compound	unit cell (measured)
PbS2O3 (Pbca, 293 K)	a = 6.92 Å, b = 16.11 Å, c = 7.18 Å, 16.67 Å³ per atom
C6H2CaO4 (R-3, 190 K)	a = 8.964 Å, c = 19.283 Å, 11.47 Å³ per atom
Cs3Sb1.3Bi0.7Br9 (P-3m1)	a = 7.913 Å, c = 9.752 Å
CoH3(CN)6 (P-31m, powder, 8 K)	a = 6.412 Å, c = 5.718 Å
Cs9Mg6C8O24F5 (Pmn21, 296 K)	a = 13.289 Å, b = 6.826 Å, c = 18.824 Å, 16.42 Å³ per atom
Gd2PdGe3 (P6/mmm)	a = 4.215 Å, c = 4.049 Å
Ti0.867Fe1.463Sb (F-43m, Heusler phase with partly filled 4d site, 300 K)	a = 5.948 Å
Co0.95Ni0.05MnSi (Pnma, orthorhombic Pnma, 300 K)	a = 5.856 Å, b = 3.687 Å, c = 6.864 Å